Ba2YInSe5
Band gap: 2.31 eV

Ba2Cr4GeSe10
Band gap: 0.64 eV

BaPd(SeO3)2
Band gap: 2.15 eV

BaSF
Band gap: 2.7 eV